The band-gap energy is 0 eV for CeIn₂Ni₉, 0.22 eV for Cu₂CeSe₃, 0 eV for CePt, 2.56 eV for Ce₆Si₄S₁₇, 0 eV for CeAu₂Si₂ and 0 eV for CeIrSn.